BaPd2As2 has a bandgap of 0 eV. It is a metal. The accepted value for the bandgap of BAs is about 1.82 eV. What is the bandgap of AsOsZr? It has none, as it is a metal. EuAuAs is a metal, with no bandgap.